Table 9. Band gap of some solids
Material	E_g (eV)
iron sesquioxide (Fe2O3)	2.2
Fe3Sc2Si5	0
diiron phosphide (Fe2P)	0
Ba2FeBiS5	1.28